Gap
- Sr2CdTeO6: 3.8 eV
- CsCdYSe3: 2.54 eV
- SrCd2P2: 1.29 eV
- Cd4GeSe6: 1.77 eV
- Cd4SiS6: 2.75 eV
- Cd2P2Se6: 2.28 eV